BaCu2Ge0.3Sn0.7Se4 exhibits a band gap of around 1.57 eV.

With a band gap of around 4.43 eV, BiB2O4F is a wide-gap material.

The accepted value for the band gap of BaAl2B2O7 is 6.19 eV.

Tantalum monoboride (TaB) is a metal (Eg = 0 eV).